Ba8Al2IrO14 is a semiconductor with a band gap of approximately 0.7 eV.

BaRu4Sb12 is metallic, so its band gap is 0 eV.

E_g(Ba2InO3F) = 4.28 eV.

BaScCuS3 is a semiconductor. Its band gap is about 2.06 eV.